GdRh₃B has a bandgap of 0 eV. It is a metal. Gd₃Ga₅O₁₂ is an insulator with a bandgap of 5.7 eV. Gd₂MoO₆ is a wide-gap material whose bandgap is approximately 3.28 eV. LuGa₅Co is a metal (Eg = 0 eV). Li₃GaN₂ has a wider bandgap (4.15 eV) than Ga₂S₃ (2.84 eV). Ga0.878In0.122As0.113Sb0.887 possesses a bandgap of approximately 0.58 eV. Mn₂CoGa is metallic, so its bandgap is 0 eV. Zn0.51Ga0.49N0.49O0.51 exhibits a bandgap of 2.65 eV. Take the bandgap of Zn0.9Ge0.9Ga0.2N2 to be around 3.05 eV.